Experimental results

formula, source, value [GPa/GPa]
"Ru (P63/mmc, powder, 300 K): Pressure derivative of the bulk modulus of hcp Ru at zero pressure, K0' = dK/dP (positive = stiffens under compression), from a third-order Birch-Murnaghan fit of room-temperature volumes from 0 to 151 GPa (K0 = 323.4 GPa)", lab-measured, 4.15
"Hf (P63/mmc, 295 K): Pressure derivative of the isotropic shear modulus of hcp Hf, dG/dP at zero pressure and room temperature, from a finite-strain fit to sound velocities up to 10.4 GPa (positive: stiffens under compression)", lab-measured, 0.6
"Mg2SiO4 (Pnma): Zero-pressure slope with hydrostatic pressure of forsterite's shear constant in the plane of the 10.20 A and 5.98 A axes (c44 in Pbnm, c66 in Pnma); positive means stiffening", lab-measured, 2.01
"SnO2 (P42/mnm): Hydrostatic pressure derivative of the elastic constant C66, dC66/dP at zero pressure, from data up to 14.6 GPa (positive: stiffens under compression)", lab-measured, 1.82
"HgSe (F-43m, 295 K): Hydrostatic pressure derivative dC'/dP of the shear constant C' = (C11-C12)/2 of zinc-blende HgSe at room temperature, below the 9.5 kbar transition (negative: softens under pressure)", lab-measured, -0.52
"HgSe (F-43m, 295 K): Hydrostatic pressure derivative dC44/dP of zinc-blende HgSe at room temperature, below the 9.5 kbar transition (negative: softens under pressure)", lab-measured, -0.57
"Ti (P6/mmm, powder): Pressure derivative of the bulk modulus of omega-Ti at room temperature, B0' = 3.8 +/- 0.5, from a third-order Birch-Murnaghan fit of volume against pressure up to 16 GPa with B0 = 138 GPa. Positive means that the crystal stiffens under compression", lab-measured, 3.8
"Co (P63/mmc, 300 K): Pressure derivative dC66/dP of the shear elastic constant C66 of hcp Co, linear fit from 0 to 39 GPa of hydrostatic pressure (positive: stiffens under compression)", lab-measured, 1.64
"FeSi (P213): Pressure derivative of the isotropic shear modulus, dG/dP at zero pressure, from data up to 8 GPa (positive means stiffening under compression; G0 = 116.5 GPa)", lab-measured, 2.9
"SnO2 (P42/mnm): Hydrostatic pressure derivative of the elastic constant C13, dC13/dP, from data up to 1 GPa (positive: stiffens under compression)", lab-measured, 4.51
"Hf (P63/mmc, 295 K): Pressure derivative of the isothermal bulk modulus of hcp Hf, dB/dP at zero pressure and room temperature, from an equation-of-state fit with B0 = 112.9 GPa (positive: stiffens under compression)", lab-measured, 3.29
"WC (P-6m2, powder): Pressure derivative of the isothermal bulk modulus, dK_T/dP at zero pressure, from a third-order Birch-Murnaghan fit (K0 = 397 GPa) to room-temperature volumes up to 59 GPa (positive: stiffens under compression)", lab-measured, 3.7